diantimony tetroxide
Forbidden gap: 3.26 eV

C₄H₈N₂O₃
Forbidden gap: 4.95 eV

Li₃CuO₃
Forbidden gap: 0.88 eV

KBe₂BO₃F₂
Forbidden gap: 8.43 eV

lanthanum titanium trioxide
Forbidden gap: 0.2 eV

SmZnAsO
Forbidden gap: 1.9 eV

LiAg₃(RuO₃)₂
Forbidden gap: 0.1 eV

Sr(RuO₃)₂
Forbidden gap: 0.4 eV

ThTeO
Forbidden gap: 1.45 eV

KAl0.33Te1.67O6
Forbidden gap: 2.05 eV